Values from experiment

Experiments find that DyNiGe2 (Immm, 293 K) has a unit cell of a = 4.178 Å, b = 8.864 Å, c = 15.745 Å, 18.22 Å³ per atom.
Experiments find that EuPd2Sn4 (Pnma, powder, orthorhombic NdRh2Sn4-type (oP28), Pnma setting) has a unit cell of b = 4.6 Å, c = 7.284 Å.
Experiments find that EuC2 (I4/mmm, powder) has a unit cell of c = 6.645 Å.
Experiments find that Rb2Hg2PdCl8 (C2/m) has a unit cell of c = 9.846 Å.